Gd₂MoO₆ ($E_g$ = 3.28 eV) is a wide-gap material. How wide is the band gap in gadolinium stannate? It's approximately 4.9 eV. For GdFe₂BiO₆, the band gap is 1.8 eV. Another example is Gd₂SnSe₅, with a band gap of 1.7 eV.